$E_g$(Ba2SnS5) = 2.38 eV.

Another example is strontium tin oxide (SrSnO3), with a bandgap of 4.16 eV.

With a bandgap of about 1.55 eV, tin nitride (Sn3N4) is a semiconductor.

Cu6Sn5 has no bandgap: it is a metal.

The bandgap of Cu2HgSnS4 is 0.9 eV.

With a bandgap of 0.38 eV, Ge0.825Sn0.175 is a narrow-gap material.